UAsTe is a metal (E_g = 0 eV). For UCo2Zn20, the band gap is zero. UPt2Si2 is a metallic conductor, and has no band gap. UB4 is a metal (E_g = 0 eV). What is the band gap of UNi2In? It has none, as it is a metal. UAl2Si2 is a metal, with no band gap. UPb3 is a metallic conductor, and has no band gap. UPt2 is a metallic conductor, and has no band gap. UPt2Ge2 has a band gap of 0 eV. It is a metal. UPtGa has a band gap of 0 eV. It is a metal.